The band gap of KCu4Se3 is 0 eV, as it is metallic. KTiNbO5 (E_g = 3.6 eV) is a wide-gap material. What is the band gap of KEuSiS4? It is about 1.72 eV. KSc(SeO3)2's band gap is approximately 5.4 eV. K3Sm(AsS4)2 (E_g = 2.2 eV) is a semiconductor. The band gap in K3Sb (α) amounts to approximately 1.1 eV. What is the band gap of K2Ti6O13? It is approximately 3.5 eV. KHgSbSe3 is a semiconductor whose band gap is approximately 1.85 eV. The conduction band of K2Au4CdS4 lies approximately 2.79 eV above its valence band. The band gap of KF is 10.8 eV.